Measured properties

Measurements on InS (Pnnm, orthorhombic, optical absorption (earlier work), 10 K) yield a smallest direct gap of 2.58 eV.
Measurements on AgInO2 (R-3m, 3-layer polytype, powder, diffuse reflectance) yield a smallest direct gap of 3.0 eV.
Measurements on AlP (F-43m, experimental value from Madelung's handbook) yield a smallest direct gap of 3.62 eV.
Measurements on Sb2Se3 (Pnma, film, 295 K) yield a smallest direct gap of 1.17 eV.
By experiment, one obtains for TlInS2 (C2/c, layered, absorption and reflection spectroscopy, 10 K) a smallest direct gap of 2.58 eV.
Measurements on BaSe3 (P-421m, powder, optical absorption edge) yield a smallest direct gap of 1.7 eV.
Measurements on BiSeBr (Pnma, film, room-temperature photoluminescence peak) yield a smallest direct gap of 1.54 eV.
By experiment, one obtains for GeS0.15Se0.85 (Pnma, room-temperature absorption) a smallest direct gap of 1.23 eV.
By experiment, one obtains for SnSe (Pnma, film, orthorhombic Pnma, UV-VIS-NIR absorption) a smallest direct gap of 1.17 eV.
By experiment, one obtains for BaTeO3 (P21/m, powder, diffuse reflectance) a smallest direct gap of 3.8 eV.
By experiment, one obtains for Ta0.5Hf0.5N0.5O1.5 (P21/c, diffuse reflectance) a smallest direct gap of 2.66 eV.
By experiment, one obtains for (CH3NH3)3Bi2I9 (P63/mmc, continuum onset, 295 K) a smallest direct gap of 2.81 eV.
Measurements on RuSb2 (Pnnm, orthorhombic marcasite-type, infrared reflectivity, along c) yield a smallest direct gap of 0.79 eV.
By experiment, one obtains for GaP0.987Bi0.013 (F-43m, zinc blende, spectroscopic ellipsometry, 300 K) a smallest direct gap of 2.49 eV.
Measurements on Cu2S (P21/c, nanostructure, monoclinic low chalcocite, UV-visible reflectance) yield a smallest direct gap of 1.28 eV.
Measurements on ZrO2 (P21/c, monoclinic, electron energy loss spectroscopy) yield a smallest direct gap of 5.3 eV.
Measurements on ZnV2O6 (C2/m, powder, diffuse reflectance) yield a smallest direct gap of 2.6 eV.
Measurements on BaTiO3 (P4mm, film, 540 nm, optical transmission) yield a smallest direct gap of 3.61 eV.
Measurements on SmN (Fm-3m, film, optical reflection and transmission) yield a smallest direct gap of 1.3 eV.
By experiment, one obtains for WSe2 (P63/mmc, monolayer, single layer, scanning tunneling spectroscopy, 77 K) a smallest direct gap of 2.2 eV.
By experiment, one obtains for Ag3AsS3 (R3c, optical absorption) a smallest direct gap of 2.17 eV.
By experiment, one obtains for Be2Zn3Te5 (F-43m, optical absorption edge, 295 K) a smallest direct gap of 2.97 eV.
Measurements on GeSe (Pnma, nanostructure, 4 layers, diffuse reflectance) yield a smallest direct gap of 1.52 eV.
By experiment, one obtains for HoN (Fm-3m, film, optical spectroscopy) a smallest direct gap of 1.48 eV.